Laboratory data

composition & method & value [fraction of Sb atoms] \\
\hline
PbTe (Fm-3m, 80 K): Fraction of trace Sb atoms that sit on Te sites rather than Pb sites in Te-rich p-type PbTe, taken as the share of the Mossbauer spectral area (0.05 +/- 0.02; the other 0.95 is on Pb sites; Sb at most 1e17 cm-3) & experiment & 0.05 \\